Take the band gap of LiNb0.55Ta0.45O3 to be approximately 3.97 eV.

The band gap of CsZn0.25W1.75O6 (3.5 eV) is narrower than that of KZn₂BO₃Br₂ (5.93 eV).

Gd₄Ti(SeO)₄ is a narrow-gap material with a band gap of 0.38 eV.